The band gap of GdCo9Si4 is 0 eV, as it is metallic.

Ag2CdSiS4 is characterized by a band gap of 2.56 eV.

Another example is magnesium silicon diphosphide, with a band gap of around 2.03 eV.

For Li2CdSiS4, E_g = 3.76 eV.